composition & method & value [at.% Fe] \\
\hline
Nb3Al (Pm-3n, polycrystal, 1723 K): Solubility limit of Fe in A15 Nb3Al at 1723 K, as a percentage of all atoms (in equilibrium with bcc Nb and Nb2Al; the saturated phase has about 78.6 at.% Nb and 19.3 at.% Al; the Fe site was not determined) & experiment & 2.1 \\